In₂Se₃ (R3m)
Gap: 1.35 eV

Al0.66In1.34Se3
Gap: 2.2 eV

indium(III) fluoride
Gap: 8.2 eV

AgInGeSe₄
Gap: 1.58 eV

Ga0.917In0.083As0.079Sb0.921
Gap: 0.62 eV

Ti₂In₅
Gap: 0 eV